Bi₂OS₂ has a 0.99 eV forbidden gap.

CsCu₅S₃ has a forbidden gap of 1.41 eV.

The forbidden gap is 3.09 eV in K₂BaSnS₄, against 0.98 eV in La0.92Bi1.08S3.